Table 8. Bandgap of some solids
Material	E_g (eV)
ScCuS2	2.05
CuGaTe2	1.23
NaCu5S3	0.49
Rb2CuCl2Br2	1.88
Cu0.2Ag0.8InTe2	0.93
UCu2Si2	0